Experiments find that PrB6 (Pm-3m, by specific heat, expansion and resistivity, on single crystals) has a Néel temperature of 6.9 K. Experiments find that Gd2S3 (Pnma) has a Néel temperature of 9.9 K.